The valence and conduction bands of Cd0.9716Zn0.0284Te are separated by approximately 1.53 eV.

ZnCdSe2 (Eg = 2.1 eV) is a semiconductor.

The conduction band of zinc metastannate lies around 3.5 eV above its valence band.

Take the band gap of zinc carbodiimide (ZnCN2) to be 4.32 eV.